Sb2Os is a narrow-gap material. Its band gap is around 0.2 eV.

The accepted value for the band gap of HoNiSb is 0.15 eV.

InSbSe3 exhibits a band gap of 1.1 eV.

The band gap in K3Sb (α) amounts to approximately 1.1 eV.

$E_g$(chromium antimony trisulfide) = 0.9 eV.

The band gap of IrSb2 is around 0.98 eV.

NaSb's band gap is 0.82 eV.

Take the band gap of Ba3SnSb2Se8 to be about 0.97 eV.

Sodium metaantimonate is characterized by a band gap of around 3.6 eV.

Ti0.95Sb0.05O2 is characterized by a band gap of 3.1 eV.